For CsPbBr1.2Cl1.8, the band gap is around 2.65 eV.

Consider Cs2WO1.3Cl4.7, which has a band gap of 1.35 eV.

CsSnBr0.99Cl2.01 is a semiconductor with a band gap of 2.42 eV.

For CsInTe2, the band gap is 2.16 eV.